| Crystal | Eg (eV) |
|---|---|
| Nb2SC | 0 |
| C16H24Br2Cl2CuN2 | 2.09 |
| Ti3AlC2 | 0 |
| C5H6ClN3O2 | 2.87 |
| C3H7NO2S | 4.68 |
| FeC2(SN)2 | 3.2 |